Table 3. Forbidden gap of some solids
Material	E_g (eV)
GeSnS3	2.23
Li0.1Zn0.9Ge1.1Ga0.9N3	3.1
Na2In2GeSe6	2.47
GeSe	1.16
GeAs	0.8
Mg2Ge0.6Si0.4	0.75